The valence and conduction bands of Y4O4Se2.83 are separated by about 1.28 eV.

The accepted value for the band gap of sodium metavanadate (NaVO₃) is 3.1 eV.